The accepted value for the gap of SnS0.3Se0.7 is approximately 0.91 eV.

LaMo6Se8 is a metal, with no gap.

With a gap of approximately 1.4 eV, Ba2BiInSe5 is a semiconductor.

With a gap of 2.41 eV, Rb2MnP2Se6 is a semiconductor.